CaI₂
Band gap: 6.0 eV

Ca₃Ir₄Ge₄
Band gap: 0 eV

CaNi₃
Band gap: 0 eV

CaBi₂
Band gap: 0 eV

Ca₂CdAs₂
Band gap: 1.0 eV

Ca₃Pd₄Bi₈
Band gap: 0 eV